Experimental results

Experiment gives ZnO (P63mc, calorimetric) a Debye temperature of 414 K. Experiments find that YCuAs2 (P4/nmm, polycrystal, calorimetric) has a Debye temperature of 265 K. Experiments find that RuBr3 (R-3, powder, BiI3-type honeycomb, calorimetric) has a Debye temperature of 159 K. Experiment gives NbS2 (P63/mmc, 2H, calorimetric) a Debye temperature of 259 K. Experiments find that KCo2As2 (I4/mmm, calorimetric) has a Debye temperature of 220 K. Experiment gives C (P63/mmc) a Debye temperature of 413 K. Experiment gives LaBe13 (Fm-3c, roughly, from the low-temperature heat capacity, on a single crystal) a Debye temperature of 950 K. Experiment gives In4Se3 (Pnnm, elastic) a Debye temperature of 198 K.